E_g(cadmium diphosphide) = 2.02 eV.

The band gap is 1.54 eV in Cd0.9482Zn0.0518Te, against 1.48 eV in cadmium(II) telluride (CdTe).

AgCd2GaSe4 is known to have a band gap of 1.7 eV.